Band gap
- CdSc2S4: 2.3 eV
- Sc5Si3: 0 eV
- Mg(ScSe2)2: 2.3 eV
- Ir2Sc: 0 eV
- GeSe: 1.16 eV
- TaAgSe2O7: 3.55 eV
- (TaSe4)2I: 0.26 eV
- Rb4GeP4Se12: 2.0 eV
- Li5GaSe4: 3.2 eV
- SnS0.1Se0.9: 0.86 eV